KMnCuTe₂ and MnGeN₂ have gaps of 0.95 and 2.5 eV, respectively. What is the gap of Co₂MnGa? It has none, as it is a metal. Another example is Hg0.85Mn0.15Se, with a gap of around 0.41 eV.